In the laboratory, Al2SiO5 (Pnma, 298.15 K) shows a heat capacity of 123.7 J/(mol K).
According to lab measurements, LiFeO2 (Fm-3m, 298.15 K) has a heat capacity of 82.88 J/(mol K).
According to lab measurements, CH4N2S (P21/c, 298.15 K) has a heat capacity of 125.4 J/(mol K).
According to lab measurements, UO3 (Fddd, 298.15 K) has a heat capacity of 81.72 J/(mol K).
In the laboratory, NH4F (P63mc, 298.15 K) shows a heat capacity of 65.28 J/(mol K).
In the laboratory, NaNO3 (R-3c, 298.15 K) shows a heat capacity of 92.9 J/(mol K).
According to lab measurements, K2NpO4 (I4/mmm, 298.15 K) has a heat capacity of 152.7 J/(mol K).
In the laboratory, V (Im-3m, 295 K) shows a heat capacity of 24.96 J/(mol K).
According to lab measurements, Na4UO5 (I4/m, polycrystal, 298.15 K) has a heat capacity of 220.6 J/(mol K).
According to lab measurements, AlCl3 (C2/m, 298.15 K) has a heat capacity of 91.08 J/(mol K).
According to lab measurements, RuS2 (Pa-3, powder, 298.15 K) has a heat capacity of 60.81 J/(mol K).
In the laboratory, Ce2GaRh2 (C2/c, polycrystal, 295 K) shows a heat capacity of 120 J/(mol K).